Ce₂S₃ is a semiconductor. Its band gap is approximately 2.0 eV.

The band gap of Cu₃BiS₃ (1.2 eV) is narrower than that of Eu₃S₄ (1.7 eV).

Pb₁₀Ag₃Sb₁₁S₂₈ possesses a band gap of 1.39 eV.